| Material | Bandgap (eV) |
|---|---|
| Al₂₃O₂₇N₅ | 6.2 |
| BaTaO₂N | 1.8 |
| Zn₂NBr | 3.28 |
| LaHfO₂N | 3.35 |